Take the gap of K₂Fe₄O₇ to be around 1.44 eV.

Li₂Cd₃(SeO₃)₄ exhibits a gap of 4.88 eV.

Yttrium orthoferrite exhibits a gap of about 2.6 eV.

Lithium iridate's gap is 0.34 eV.

Rb₃Na(MoO₄)₂ has a wider gap (4.84 eV) than Ca0.98Mg0.02TiO3 (3.44 eV).